Table 9. Band gap of some solids
Material	E_g (eV)
Se (hexagonal)	1.8
In1.2Ga0.8HgSe4	1.79